For YbVO4, the band gap is 3.79 eV.

KVO3 has a 3.1 eV band gap.

For V3Pb, the band gap is zero.

The band gap of VBe12 is 0 eV, as it is metallic.

YVO3 is a semiconductor with a band gap of about 1.7 eV.

How wide is the band gap in V4O7? It's approximately 0.15 eV.